NH4Be2BO3F2 has a wider energy gap (8.12 eV) than KSr4B3O9 (3.91 eV). The energy gap of La4Se3O4 is approximately 1.89 eV. The accepted value for the energy gap of Gd2FeSbO7 is around 2.15 eV.